With a band gap of 0.15 eV, CuIr2S4 is a narrow-gap material.

For CaIr2, the band gap is zero.

HfIrSi has no band gap: it is a metal.

Ti3Ir is a metal, with no band gap.

What is the band gap of IrGe? It has none, as it is a metal.

Ta3Ir has a band gap of 0 eV. It is a metal.